The band gap is 2.8 eV for La2S3, 2.5 eV for CdDy2S4, 0 eV for Pd3Ag2S, 2.58 eV for Ho2S3, 0 eV for Nb2SC, 2.35 eV for LaS0.513Se0.487F, 3.47 eV for Na6ZnS4, 1.39 eV for Pb10Ag3Sb11S28, 1.23 eV for KBiS2 (alloy) and 2.5 eV for Y4Si3S12.